Some typical values of the bandgap are 0 eV for MoRh₂, 0 eV for MoIr, 0 eV for Mo₃Re, 0 eV for PbMo₆Se₈, 2.2 eV for NiMoO₄ (C2/m) and 0 eV for CeMo₂Si₂C.